Values from experiment

In the laboratory, RbVP2O8 (P21/c) shows a unit cell of 14.31 Å³ per atom. According to lab measurements, Ni (Fm-3m, film) has a unit cell of a = 3.516 Å. According to lab measurements, Ba2GeS4 (Pnma, 296 K) has a unit cell of a = 8.983 Å, b = 6.875 Å, c = 12.221 Å. According to lab measurements, TiSe (Pnma) has a unit cell of a = 6.462 Å, b = 3.494 Å, c = 6.222 Å. In the laboratory, BaTiO3 (P4mm) shows a unit cell of a = 4 Å, c = 4.017 Å, 12.85 Å³ per atom. In the laboratory, AgF2 (Pbca) shows a unit cell of a = 5.073 Å, b = 5.529 Å, c = 5.813 Å, 13.59 Å³ per atom. In the laboratory, Ba3.88Eu0.12Si6O16 (P21/c, doped, monoclinic triple-chain silicate) shows a unit cell of a = 12.465 Å, b = 4.683 Å, c = 13.924 Å. In the laboratory, Pb(OCN)2 (Pnma, powder, 298 K) shows a unit cell of a = 8.624 Å. According to lab measurements, LaRhIn5 (P4/mmm) has a unit cell of a = 4.677 Å. According to lab measurements, RbTlO (C2/m) has a unit cell of a = 13.42 Å, b = 3.676 Å, c = 6.366 Å. According to lab measurements, CsPrS2 (P63/mmc) has a unit cell of a = 4.237 Å. According to lab measurements, CuH5C2IN (P6222, 113 K) has a unit cell of a = 17.594 Å, c = 7.337 Å, 16.39 Å³ per atom.